Band-gap energy
- KMo6S8: 0 eV
- BaMoO4: 4.43 eV
- Pb2MoO5: 4.25 eV
- Ni2Mo3O8: 1.7 eV
- La2Mo3O12: 3.6 eV
- MoRuP: 0 eV